[experimental] AlFe (Pm-3m): magnetic order = none
[experimental] Fe2BO4 (P21/c, at low temperature): magnetic order = ferrimagnetic